Copper tetracyanonickelate is characterized by a band gap of 2.7 eV. The band gap of Mo2Ti2AlC3 is 0 eV, as it is metallic. For Nb4AlC3, the band gap is zero. C5H6ClN3O2 possesses a band gap of about 2.87 eV. C2CoTh is a metal, with no band gap. Take the band gap of AgH3C4IN to be 2.92 eV. The accepted value for the band gap of C30H38N2O2S2 is around 2.52 eV. C (diamond) is characterized by a band gap of about 5.47 eV. RbPbCO3F has a 4.1 eV band gap. C26H16 has a 1.4 eV band gap.